LaRhGe₃
Band gap: 0 eV

YGe
Band gap: 0 eV

SrGeOS₂
Band gap: 3.9 eV

GST-225
Band gap: 0.5 eV

Si0.096Ge0.882Sn0.022
Band gap: 0.74 eV

V₁₁Ge₈
Band gap: 0 eV

EuNiGe₃
Band gap: 0 eV

Mg2Ge0.8Si0.2
Band gap: 0.71 eV

platinum digermanide
Band gap: 0 eV

SrGeO₃ (Pm-3m)
Band gap: 2.7 eV